For LaSO, Eg = 2.56 eV.

Eg(Cu₃BiS₃) = 1.2 eV.

The accepted value for the band gap of CsCuTeS₃ is 2.15 eV.

It takes 1.94 eV to lift an electron across the band gap of BaHf0.54Zr0.46S3.